Re3Si5Y2 is metallic, so its bandgap is 0 eV.

AgY is a metallic conductor, and has no bandgap.

Yttrium manganite (YMnO3) is a semiconductor whose bandgap is around 1.28 eV.

It takes 5.1 eV to lift an electron across the bandgap of yttrium tantalate.

YCo9Si4 is a metal, with no bandgap.

Re2Y is a metallic conductor, and has no bandgap.

YCr6Ge6 has no bandgap: it is a metal.

What is the bandgap of yttrium indium oxide? It is approximately 3.8 eV.

YGa2 is metallic, so its bandgap is 0 eV.

Tl3Y is a metal, with no bandgap.